Zn0.5Mg0.5Ga2O4
Bandgap: 4.75 eV

zinc indium selenide (ZnIn2Se4)
Bandgap: 1.82 eV

LaZn
Bandgap: 0 eV

zinc
Bandgap: 0 eV